Experimental results

HgSe (F-43m): Fraction x of Hg replaced by Zn in Hg1-xZnxSe at which the inverted (negative) gap of HgSe passes through zero at low temperature, turning the semimetal into a semiconductor as x rises | measured | value 0.06 Zn fraction x